Reported measurements

composition & method & value [at% Cu] \\
\hline
SnTe (Fm-3m): Approximate solubility limit of Cu added to Sn-deficient Sn0.984Te (about 0.8 at% cation vacancies), annealed at 820 K; the lattice constant rises with Cu up to this content and then levels off & experiment & 0.4 \\
SnTe (Fm-3m): Solubility limit of Cu added to Sn-deficient Sn0.99Te (about 0.5 at% cation vacancies), annealed at 820 K; a second phase appears at higher Cu content & experiment & 0.15 \\